InTe is characterized by a band gap of 0.22 eV.

For TeI (α), the band gap is approximately 1.32 eV.